The band gap in LiLa3SnS7 amounts to approximately 2.4 eV.

Pb5Sb8S17 is a semiconductor. Its band gap is 1.5 eV.

Pb5Sb4S11 exhibits a band gap of approximately 1.32 eV.

Eg(K2Ag2SnS4) = 2.66 eV.

Cu2ZnSn0.1Ge0.9S4 exhibits a band gap of 2.2 eV.

The valence and conduction bands of Tl3AsS4 are separated by around 1.8 eV.

Consider VS4, which has a band gap of about 1.0 eV.

The accepted value for the band gap of PtS2 is 0.95 eV.

For ZrS3, Eg = 2.1 eV.

For CaCe2S4, the band gap is 2.15 eV.